Another example is zinc tantalate, with a band gap of around 4.36 eV. It takes 2.4 eV to lift an electron across the band gap of TaIrSn.